- C14H10 (P21/c): formation enthalpy (measured) 126.7 kJ/mol
- LiClO4 (Pnma, powder, 298.15 K): formation enthalpy (measured) -380.3 kJ/mol